Cs3Sb1.86Bi0.14Cl9's gap is 2.88 eV. The gap of sodium bismuthate (NaBiO3) is about 2.6 eV. LiTa3(Bi2O7)2 is a wide-gap material whose gap is around 3.5 eV. BaBiTe3 is characterized by a gap of around 0.26 eV.